InSb is a narrow-gap material. Its band gap is approximately 0.17 eV. Ga0.8In1.2Se3 exhibits a band gap of around 2.19 eV.